Ti(SnO2)2 is a semiconductor. Its band gap is about 1.5 eV. Another example is Cs2TiBr6, with a band gap of 1.8 eV.